The conduction band of SnS0.4Se1.6 lies 1.41 eV above its valence band.

SnS0.83Se1.17 is a semiconductor with a bandgap of 1.53 eV.